NbO2
Band gap: 0.88 eV

SmNbO4
Band gap: 4.95 eV